For Ag₂PbSiS₄, the bandgap is about 1.87 eV. Y6Si2.5S14 is known to have a bandgap of around 2.4 eV. LaRuSi₃ is a metal ($E_g$ = 0 eV). Sr₃SiO's bandgap is 0.84 eV. The bandgap in dilanthanum triselenide (La₂Se₃) amounts to approximately 2.3 eV. How wide is the bandgap in europium(II) selenide (EuSe)? It's around 1.8 eV. What is the bandgap of Sr₃Sc₂Ag₂Se₂O₅? It is about 2.4 eV. For Ga₂Se₃ (sphalerite), the bandgap is approximately 1.98 eV. CdGa₂S₂Se₂ has a wider bandgap (2.67 eV) than Tl₂HgGeSe₄ (1.28 eV).